The accepted value for the band gap of BaZr0.96Fe0.04O3 is approximately 3.4 eV.

Europium(II) oxide (EuO) ($E_g$ = 1.12 eV) is a semiconductor.

Another example is strontium magnesium tungstate (Sr₂MgWO₆), with a band gap of 3.6 eV.

Erbium manganite ($E_g$ = 1.6 eV) is a semiconductor.